The valence and conduction bands of Cs₂Hg₆S₇ are separated by 1.63 eV.

Ga₄SnS₇ has a wider energy gap (3.1 eV) than Ca₂Sb₂O₂S₃ (2.36 eV).

The conduction band of palladium monosulfide lies 1.6 eV above its valence band.